| Compound | Eg (eV) |
|---|---|
| Rb1.56Ni0.78Ti7.22O16 | 2.45 |
| PbO2 | 1.7 |